Ga₄B₂O₉
Gap: 4.46 eV

SrB₆
Gap: 1.0 eV

YCrB₄
Gap: 0.2 eV

LuB₂C₂
Gap: 0 eV